Laboratory data

compound & method & pressure derivative of the bulk modulus \\
\hline
BP (F-43m, at 300 K, by x-ray diffraction under pressure, on a single crystal) & experiment & 3.3 \\